With a band gap of around 2.02 eV, Ba2As2S5 is a semiconductor.

BaFe4Sb12 is a metal, with no band gap.